HfV2Ga4
Band gap: 0 eV

GaZr2
Band gap: 0 eV

Lu3Ga5O12
Band gap: 5.53 eV

In0.821Ga0.179As
Band gap: 0.54 eV

Zn0.9Ga0.1N0.1O0.9
Band gap: 2.82 eV

Ga2Mo2C
Band gap: 0 eV

Zn0.76Ga0.24N0.24O0.76
Band gap: 2.83 eV

GaTe0.65Se0.35
Band gap: 1.8 eV

CdGaInS4
Band gap: 2.58 eV

LaGaO3
Band gap: 4.4 eV